Table 2. Band gap of some solids
Material	E_g (eV)
Li2BaSnSe4	2.18
Ba0.42Sr0.58Si2	1.17
Li2BaGeSe4	2.4
BaNbO(IO3)5	3.64
BaCuTeF	2.3
BBO	6.2